{"formula": "CdS (F-43m, nanostructure, 295 K): Room-temperature (not low-temperature) saturation magnetization per gram of weakly ferromagnetic zinc blende CdS nanoparticles with 5 at.% Ni, as tabulated (the paper's conclusion prints 0.0258 emu/g instead); the undoped particles are diamagnetic", "source": "lab-measured", "value [1e-4 emu/g]": 2538}